composition	value (measured) [cm-1]
BaLiF3 (Pm-3m): Activation energy (barrier height, positive) for non-radiative decay of the Co2+ 4T2 excited state to the 4T1 ground state, in BaLiF3 with 0.44 mol% Co on octahedral sites; uncertainty 28 cm-1	575
Te (P3221): Hole excitation energy of the shallow acceptor in tellurium (approximate zero-field far-infrared photoconductivity peak at liquid-helium temperature); tentatively assigned to Sb or Bi acceptors, and much stronger in Sb-doped or Bi-doped crystals than in undoped ones	11
Ga2O3 (R-3c, film): Frequency of the upper A2u infrared TO phonon of corundum Ga2O3 with 18% of Ga replaced by Al; up from 547.1 cm-1 with no Al, towards 582.4 cm-1 in Al2O3. Printed as 552.(6); the uncertain last digit is left off	552
PbS (Fm-3m): Approximate frequency of the upper (Pb-S) transverse optical mode in two-mode PbS1-xTex solid solution with 92% of the S replaced by Te, at room temperature	155
WS2 (P63/mmc, nanostructure, 10 nm): Blueshift of the E2g and A1g Raman peaks (at 351 and 414 cm-1 when doped) of WS2 nanosheets with Er on about 6% of metal sites (EDS), relative to undoped nanosheets; positive means a higher frequency	2
Ga2O3 (R-3c, film): Frequency of the second-highest Eu infrared TO phonon of corundum Ga2O3 with 15% of Ga replaced by Al; up from 474.3 cm-1 with no Al	498.2
Mg2SiO4 (Imma): Energy of the higher of two crystal-field (d-d, 5T2g to 5Eg) absorption bands of octahedral Fe2+ in wadsleyite with 20% of Mg replaced by Fe; a transition within the Fe ion, not the band gap	11136
InSb (F-43m): TO phonon frequency (not a shift) of the main, InSb-like reststrahlen band in InSb with 5% of the Sb replaced by As; reported as similar to that of pure InSb	185